The accepted value for the band gap of Bi0.5Y0.5VO4 is 2.7 eV.

What is the band gap of AgY? It has none, as it is a metal.

What is the band gap of Y4S3(Si2O7)? It is around 3.6 eV.

The valence and conduction bands of YCrB4 are separated by around 0.2 eV.